CsSmGeSe4
Band gap: 2.2 eV

Y2PdGe3
Band gap: 0 eV

Ge10Rh4Y5
Band gap: 0 eV

Cu2.07Zn1.06Ge0.86Si0.10Se4
Band gap: 1.36 eV

Ge0.825Sn0.175
Band gap: 0.38 eV

Ag2GeTe3
Band gap: 0.25 eV

CaGe3
Band gap: 0 eV

Li4CdGe2S7
Band gap: 3.6 eV

LaPt2Ge2
Band gap: 0 eV

EuCdGeSe4
Band gap: 2.25 eV